Q: What formation enthalpy has been measured for Pd16S7 (I-43m, give or take 0.016, at 298 K, by high-temperature mixing calorimetry)?
A: -579 kJ/mol.